compound & method & formation enthalpy [kJ/mol] \\
\hline
TbO2 (Fm-3m, powder) & experiment & -971.4 \\
MoPb2O5 (C2/m, 298.15 K) & experiment & -1274 \\
TiFe2 (P63/mmc, 298 K) & experiment & -81.6 \\
U3Si2 (P4/mbm) & experiment & -169.4 \\